Cs2LiVO4 possesses a band gap of 3.7 eV. YbV2BiO8 exhibits a band gap of 2.6 eV. What is the band gap of GeV4S8 (F-43m)? It is around 0.3 eV. Ti0.997V0.003O2 (E_g = 3.16 eV) is a wide-gap material. SrNb2V2O11 exhibits a band gap of 2.01 eV. V3Si is metallic, so its band gap is 0 eV.